The band gap is 0 eV for EuAuAs, 1.38 eV for Pb14As6S23, 0.68 eV for GaAs0.2Sb0.8, 1.0 eV for IrAs2, 0 eV for BaPd2As2, 0 eV for As4U3, 0.61 eV for InAs0.76P0.24, 1.9 eV for YZnAsO, 0.58 eV for In0.7Ga0.3As and 0.41 eV for In0.99Ga0.01As.